Bandgap
- CuSCN: 3.5 eV
- CuIn2Se3.5: 1.22 eV
- CuGa0.95In0.05S2: 2.41 eV
- InCuSnS₄: 1.52 eV
- SrCuSF: 3.1 eV
- In2Cu0.9AgTe4: 0.89 eV
- RbCuTeS₃: 1.95 eV
- Sr0.95Ti0.995Cu0.005O3: 3.3 eV
- Cu0.88Ga0.815Ge0.17S2: 2.15 eV
- Cu2GeS0.6Se2.4: 1.07 eV